Table 5. Forbidden gap of some solids
Material	$E_g$ (eV)
LaNi2	0
Ir3La7	0
lanthanum rhodate (LaRhO3)	1.6
LaCo2AsN	0
LaMo6Se8	0
La2SnSe5	1.65
LaNb3O9	3.22
LaPt3P	0
lanthanum oxide bromide	5.35
LaRh2	0